Ce3Pt4Ge6 (Pnma) was studied experimentally, and its unit cell equals a = 26.18 Å, b = 4.41 Å, c = 8.82 Å.
Bi2Rh (P21/c) was studied experimentally, and its unit cell equals 24.1 Å³ per atom.
As measured, UNi5 (F-43m) is found to have a unit cell of a = 6.8 Å.
C8H24Al2N2 (P21/c, powder, 293 K) was studied experimentally, and its unit cell equals a = 7.4 Å, b = 12.97 Å, c = 7.29 Å.
As measured, CrNbF6 (I4/mmm, powder) is found to have a unit cell of a = 5.54 Å, c = 8.45 Å.
As measured, Li2CdP4O12 (Pnma) is found to have a unit cell of a = 9.49 Å, b = 9.38 Å, c = 10.15 Å, 11.9 Å³ per atom.
GaTe (C2/m) was studied experimentally, and its unit cell equals 29.9 Å³ per atom.
MoTe0.82Se1.18 (P63/mmc, 100 K) was studied experimentally, and its unit cell equals a = 3.39 Å, c = 13.61 Å.
Sr2ScO3Cl (P4/nmm) was studied experimentally, and its unit cell equals a = 4.08 Å, c = 14.11 Å.
Mn0.38Fe1.62AlB2 (Cmmm) was studied experimentally, and its unit cell equals a = 2.93 Å, b = 11.02 Å, c = 2.88 Å.
Ag2P2PbO7 (P-1) was studied experimentally, and its unit cell equals a = 5.5 Å, b = 7.01 Å, c = 10.02 Å.
C3H3Br (P-1, 262 K) was studied experimentally, and its unit cell equals 12.2 Å³ per atom.